SrMnGe2O6 is a wide-gap material with a forbidden gap of around 3.39 eV. The forbidden gap in SrHgGeSe4 amounts to 2.42 eV. SrTiO3 is a wide-gap material with a forbidden gap of 3.2 eV. Consider SrS, which has a forbidden gap of 4.1 eV.